Table 1. Forbidden gap of some solids
Material	$E_g$ (eV)
V2PbO6	2.6
VAl(TeO4)2	2.9